Take the energy gap of RbZn2BBr2O3 to be 5.79 eV. SnWO4 (α)'s energy gap is about 1.7 eV. It takes 3.76 eV to lift an electron across the energy gap of Ca0.95Mn0.05MoO4. Another example is PbBiO2Br, with an energy gap of around 2.47 eV. Take the energy gap of TaO2F to be 4.1 eV. It takes approximately 4.1 eV to lift an electron across the energy gap of Bi4Ge3O12.